- Ag2MgFeF7 (Imma, powder): unit cell (measured) a = 7.31 Å, b = 10.335 Å, c = 7.697 Å
- Sm3SbO3 (C2/m, 293 K): unit cell (measured) 19.74 Å³ per atom
- YbB2Ru3 (P6/mmm): unit cell (measured) a = 5.454 Å, c = 3.003 Å, 12.89 Å³ per atom
- Gd3Rh2In4 (P-6, powder): unit cell (measured) a = 7.773 Å, c = 3.849 Å
- Ta2GaC (P63/mmc): unit cell (measured) a = 3.104 Å, c = 13.57 Å
- TbCo2Ge2 (I4/mmm): unit cell (measured) a = 3.979 Å, c = 10.103 Å, 16.00 Å³ per atom
- ZrN (Fm-3m): unit cell (measured) a = 4.575 Å
- MoF6 (Pnma): unit cell (measured) a = 9.387 Å, b = 8.53 Å, c = 4.953 Å, 14.16 Å³ per atom
- Y(MnSn)6 (P6/mmm, powder, 295 K): unit cell (measured) a = 5.541 Å, c = 9.023 Å
- LiNiO2 (R-3m, powder, layered R-3m, hexagonal setting): unit cell (measured) a = 2.878 Å, c = 14.206 Å
- NaSi (C2/c, powder): unit cell (measured) a = 12.17 Å, b = 6.55 Å, c = 11.15 Å
- Tl2CrO4 (Pnma): unit cell (measured) a = 7.908 Å, b = 5.913 Å, c = 10.73 Å, 17.92 Å³ per atom